[measured] TiO2 (P42/mnm, at 2000 nm, in the basal plane): refractive index = 2.4238
[measured] Al2O3 (R-3c, along c): refractive index = 1.753
[measured] AgGaS2 (I-42d, at 2000 nm, along c): refractive index = 2.3637
[measured] Al2SiO5 (P-1, at 589 nm, middle principal value): refractive index = 1.719
[measured] Al1.08Ga0.92O3 (R-3c, along c): refractive index = 1.814
[measured] AlPO4 (P3221, at 589 nm, in the basal plane): refractive index = 1.5235
[measured] InP (F-43m): refractive index = 3.1
[measured] BN (P63/mmc, at 589 nm, along c): refractive index = 1.5364
[measured] Rb2CuCl4(H2O)2 (P42/mnm, at 589 nm, in the basal plane): refractive index = 1.648
[measured] MnCl2(H2O)2 (C2/m, at 589 nm, greatest principal value): refractive index = 1.664
[measured] Na2MgC2O6 (R-3, at 589 nm, along c): refractive index = 1.45
[measured] Pb2SO5 (C2/m, along b): refractive index = 2.007